Measured properties

| compound | unit cell, experimental |
|---|---|
| Cu0.2Zn0.8SeO3 (Pnma, 295 K) | a = 5.905 Å, b = 7.634 Å, c = 5.082 Å |
| La1.97Sr0.03CuO4 (Cmce) | a = 5.364 Å, b = 13.196 Å, c = 5.403 Å |
| Sr3Li6Ta2O11 (Pmma, 298 K) | a = 10.594 Å, b = 8.345 Å, c = 5.827 Å, 11.71 Å³ per atom |
| CsPbCl3 (Pnma, powder, orthorhombic perovskite (GdFeO3-type), Pnma setting, 300 K) | a = 7.899 Å, b = 11.246 Å, c = 7.896 Å |
| ZrNi5 (F-43m, powder) | a = 6.71 Å |
| ScCuO2 (R-3m) | a = 3.216 Å, c = 17.089 Å, 12.75 Å³ per atom |
| Y0.2La0.2Nd0.2Sm0.2Tb0.2B6 (Pm-3m, cubic CaB6-type) | a = 4.128 Å |
| Cd2P3I (C2/c) | a = 8.243 Å, b = 9.334 Å, c = 7.516 Å |
| MnO2 (Pnma, 295 K) | a = 9.269 Å |
| Y(Fe2Ge)2 (Pnnm, polycrystal, 1.5 K) | a = 7.203 Å |
| K8NbAs5Pb (C2/c, 293 K) | 32.93 Å³ per atom |
| PNF2 (Pnma) | a = 6.948 Å, b = 12.19 Å, c = 8.723 Å, 15.39 Å³ per atom |
| KH8N3 (C2221) | a = 6.839 Å, b = 9.953 Å, c = 6.59 Å |
| Ba3Fe2TeO9 (P63/mmc, 6-layer polytype, 300 K) | a = 5.766 Å, c = 14.197 Å |
| LaFe4Cu3O12 (Im-3, 300 K) | a = 7.429 Å, 10.25 Å³ per atom |
| SiNi2 (Pnma, powder) | c = 7.066 Å |